The band-gap energy is 0 eV for LuRuB2, 0 eV for TbB12, 0 eV for B2Ru3Th, 3.18 eV for LaBS3, 0 eV for MnB2 and 2.09 eV for B4C.